AmPd5Al2 (I4/mmm) | experimental | unit cell a = 4.13 Å, c = 14.79 Å
Al2CoFe (Pm-3m) | experimental | unit cell a = 2.88 Å